For NdHfO2N, E_g = 3.4 eV.

For NdPt3Si, the bandgap is zero.

With a bandgap of 5.0 eV, Nd2Hf2O7 is a wide-gap material.

NdZnAsO has a 1.9 eV bandgap.

NdO has a bandgap of 0 eV. It is a metal.

For NdSF, E_g = 2.6 eV.

Li2Nd2Ti3O10 is a wide-gap material whose bandgap is around 3.65 eV.

The bandgap of NdNiO3 (0.2 eV) is narrower than that of BaNbO2N (1.7 eV).

Nb3As is a metal, with no bandgap.